When SmMg2Sb2 (P-3m1, 200 K) is measured, the unit cell is a = 4.686 Å, c = 7.719 Å.
When Gd5Si1.72Ge2.28 (P21/c, monoclinic Gd5Si2Ge2 type, P112_1/a setting) is measured, the unit cell is a = 7.585 Å, b = 14.8 Å, c = 7.777 Å.
Researchers measured SrCaTi2O6 (Pnma, 300 K) and found that its unit cell is a = 5.476 Å.
Researchers measured BaPdSb2 (Cmcm) and found that its unit cell is a = 4.877 Å, b = 18.583 Å, c = 4.889 Å.
When Bi5Ti3FeO15 (Fmm2) is measured, the unit cell is a = 5.432 Å, b = 41.149 Å, c = 5.469 Å.
When Sr3Ag2 (R-3) is measured, the unit cell is a = 9.962 Å, c = 18.61 Å, 35.54 Å³ per atom.
Researchers measured Ba2CuGe2O7 (P-421m, tetragonal, non-centrosymmetric) and found that its unit cell is a = 8.466 Å, c = 5.445 Å.
When Sr2CoTeO6 (P21/c, powder, 298 K) is measured, the unit cell is a = 5.644 Å.